V2O5 is characterized by a band gap of 2.24 eV.

Lu0.5Pr0.5VO4 possesses a band gap of 3.21 eV.

DyVO4 ($E_g$ = 3.72 eV) is a wide-gap material.

The valence and conduction bands of YVO3 are separated by 1.7 eV.

What is the band gap of Pb2V2Se2O11? It is 2.39 eV.

VN0.80 has a band gap of 0 eV. It is a metal.